Table 8. Gap of some solids
Material	E_g (eV)
H₂O	7.4
LaH₂	0